Experimental results

By experiment, one obtains for Rb2Ni3S4 (Fmmm, powder) a unit cell of a = 5.875 Å, b = 9.926 Å, c = 13.649 Å. By experiment, one obtains for K5Tl3O (Cmcm, 273 K) a unit cell of a = 8.376 Å, b = 32.102 Å, c = 8.863 Å, 33.10 Å³ per atom. By experiment, one obtains for Bi3SbO7 (P-1) a unit cell of 14.88 Å³ per atom. By experiment, one obtains for CuAl2O4 (Fd-3m, powder) a unit cell of a = 8.082 Å. By experiment, one obtains for BaYAgSe3 (Cmcm, 115 K) a unit cell of b = 14.03 Å. By experiment, one obtains for C4H21NO6 (P21/m, 100 K) a unit cell of a = 7.735 Å, b = 8.094 Å, c = 8.698 Å. Measurements on Hg4BiS2Cl5 (P21, powder) yield a unit cell of a = 8.015 Å, b = 10.457 Å, c = 8.753 Å. By experiment, one obtains for V5S4 (I4/m) a unit cell of a = 8.988 Å, c = 3.224 Å, 14.47 Å³ per atom.